Some typical values of the band gap are 2.67 eV for Ca₂V₂O₇, 0 eV for Ca, 1.9 eV for CaZn₂N₂ and 0 eV for CaCsFe₄As₄.